Measured properties

ErVB4 (Pbam, polycrystal, 98% dense, load 0.603 N) was studied experimentally, and its nanoindentation hardness equals 21 GPa.

As measured, AuSn (P63/mmc, polycrystal) is found to have a nanoindentation hardness of 1.1 GPa.

As measured, YCrB4 (Pbam, polycrystal, 97% dense, load 0.593 N) is found to have a nanoindentation hardness of 24 GPa.

As measured, Ti3SnC2 (P63/mmc) is found to have a nanoindentation hardness of 9.3 GPa.

Ti2Mo3 (Im-3m) was studied experimentally, and its nanoindentation hardness equals 5.7 GPa.

BaGa4Se7 (Pc) was studied experimentally, and its nanoindentation hardness equals 3.63 GPa.

As measured, TiB2 (P6/mmm, polycrystal, 98% dense) is found to have a nanoindentation hardness of 34 GPa.

As measured, Cu1.04Pd0.96 (Pm-3m) is found to have a nanoindentation hardness of 2.8 GPa.

Ti2.13Ni2Sn0.87 (P42/mnm, load 0.01 N) was studied experimentally, and its nanoindentation hardness equals 11 GPa.

As measured, GaP (F-43m) is found to have a nanoindentation hardness of 11 GPa.

As measured, Cu3Sn (Cmcm, polycrystal) is found to have a nanoindentation hardness of 6.2 GPa.

As measured, ReB2 (P63/mmc, (001) face) is found to have a nanoindentation hardness of 36.4 GPa.